formula, source, value [kX]
"ZrSi (Cmcm, powder): Lattice constant c of CrB-type ZrSi with about 30% of its Si replaced by Al, up from 3.746 kX at the Al-poor end of the solid solution (1 kX = 1.002 Å)", measured, 3.78
"Al (Fm-3m, powder): Cubic lattice constant at 25 degC of Al with 1.98 at.% Ge in solid solution, up from 4.0413 kX in pure Al (1 kX = 1.00202 angstrom)", measured, 4.0446